Experimental results

compound, source, unit cell
LaH2 (Fm-3m), experimental, a = 5.663 Å
Sm2O3 (Ia-3), experimental, "a = 10.915 Å, 16.25 Å³ per atom"
NaSn2As2 (R-3m), experimental, "a = 4.006 Å, c = 27.581 Å, 25.55 Å³ per atom"
"C18H11Br (P21/c, 293 K)", experimental, "a = 10.853 Å, b = 14.396 Å, c = 8.177 Å"
"C13H10N4O5 (C2, 120 K)", experimental, c = 6.71 Å
"KYSe2O6 (Pnma, 298 K)", experimental, "a = 13.384 Å, b = 5.703 Å, c = 8.676 Å, 16.55 Å³ per atom"
Fe2AsH19SO18 (P-1), experimental, 9.14 Å³ per atom
UNb3O10 (Fddd), experimental, "a = 7.38 Å, b = 12.78 Å, c = 15.96 Å, 13.44 Å³ per atom"
Yb3Cu6Sn5 (Immm), experimental, "a = 4.365 Å, b = 9.834 Å, c = 12.827 Å, 19.66 Å³ per atom"
Na7Fe3O8 (P-1), experimental, 13.67 Å³ per atom
MgTi2NiO6 (R-3), experimental, "a = 5.042 Å, c = 13.849 Å"
"Sm2Rh3Ga (R-3m, polycrystal)", experimental, a = 5.613 Å